CuTaO₃ has a 2.23 eV band gap. Rb₂Gd₄Cu₄S₉ has a band gap of 1.94 eV.